[experimental] Co (Fm-3m): Ga content at which the measured curve of lattice parameter against composition changes slope, in melt-quenched fcc Co-Ga solid solutions (single phase up to 18.2 at.% Ga): value = 13.2 at.% Ga